Experimental results

composition, source, unit cell
"LiAl0.43Fe0.57Si2O6 (C2/c, 295 K)", measured, "a = 9.56 Å, b = 8.51 Å, c = 5.259 Å"
"Co1.75Cr0.25FeGe (Fm-3m, 295 K)", measured, a = 5.756 Å
"H8AuC6N4Cl (C2/c, 183 K)", measured, 11.65 Å³ per atom
"C34H28N4 (C2/m, 296 K)", measured, c = 12.88 Å
W2CoB2 (Immm), measured, c = 7.075 Å
RbScS2 (R-3m), measured, c = 22.656 Å
"YAgTe2 (P-421m, powder, low-temperature tetragonal)", measured, "a = 7.149 Å, c = 4.593 Å"
"Ca4ErB3O10 (Cm, powder, 295 K)", measured, "a = 8.078 Å, b = 16.011 Å, c = 3.528 Å"
HfGa2Ni (I4mm), measured, "a = 12.24 Å, c = 8.093 Å, 15.16 Å³ per atom"
"BaCo2As1.8V0.2O8 (R-3, trigonal honeycomb, 213 K)", measured, "a = 5.018 Å, c = 23.266 Å"
"C14H10N4 (P-1, 296 K)", measured, "a = 6.359 Å, b = 6.931 Å, c = 7.068 Å"
CrN (Pnma), measured, "a = 5.757 Å, b = 2.964 Å, c = 4.134 Å"
"K2CuH12Se2O14 (P21/c, 170 K)", measured, 11.11 Å³ per atom
LiMn2O4 (Fd-3m), measured, "a = 8.221 Å, 9.92 Å³ per atom"
"K0.5Na0.5NbO3 (Amm2, ceramic, orthorhombic perovskite)", measured, "a = 3.95 Å, b = 5.68 Å, c = 5.65 Å"
AlCuAsO5 (P21/c), measured, 12.97 Å³ per atom
"Cu0.6Co0.4Fe2O4 (Fd-3m, powder, cubic spinel)", measured, a = 8.401 Å
"C14H14I6Sn (Cc, powder, 300 K)", measured, b = 12.547 Å
"C8H10FNO4 (C2, 150 K)", measured, 8.82 Å³ per atom
"Hf4VAl7 (P-3m1, powder)", measured, "a = 5.275 Å, c = 8.596 Å"
"Sc2MnNiO6 (P21/c, powder, 295 K)", measured, a = 4.999 Å
TiO (Fm-3m), measured, "a = 4.177 Å, 9.11 Å³ per atom"
"K2PH4O5 (Cc, 100 K)", measured, 12.09 Å³ per atom
W18O49 (P2/m), measured, 13.16 Å³ per atom
LiCoO2 (R-3m), measured, "a = 2.818 Å, c = 14.066 Å, 8.06 Å³ per atom"
"CaB2Si2O8 (Pnma, danburite (orthorhombic Pnam), Pnam setting, 300 K)", measured, "a = 8.038 Å, b = 8.752 Å, c = 7.73 Å"
PbO (Pbcm), measured, "a = 5.891 Å, b = 5.489 Å, c = 4.775 Å, 19.30 Å³ per atom"
"NiSi (Pmmn, powder)", measured, a = 3.021 Å
"Sb2S3 (Pnma, 225 K)", measured, "a = 11.305 Å, b = 3.836 Å, c = 11.223 Å, 24.33 Å³ per atom"
"NbH8C6SN2Cl5 (P21/c, 293 K)", measured, 15.07 Å³ per atom
"ZnGa2O4 (Fd-3m, powder, cubic spinel)", measured, a = 8.335 Å
LaIr5 (P6/mmm), measured, "a = 5.385 Å, c = 4.213 Å, 17.63 Å³ per atom"